The band gap of Li2PtO3 is 2.3 eV. The band gap of PtSn4 is 0 eV, as it is metallic. Another example is Cs2PtI6, with a band gap of 1.3 eV. The band gap of Ta3Pt is 0 eV, as it is metallic. For Pt3Th7, the band gap is zero. PtSc is metallic, so its band gap is 0 eV. LaPt2 is a metal (Eg = 0 eV). U2Pt2In is a metal, with no band gap. What is the band gap of BaPt2Sb2? It has none, as it is a metal. What is the band gap of GePt? It has none, as it is a metal.